titanyl fluoride
Band gap: 2.97 eV

Ba2SnS3F2
Band gap: 3.21 eV

Ba5(BO3)3F
Band gap: 5.3 eV

Sc3FeC4
Band gap: 0 eV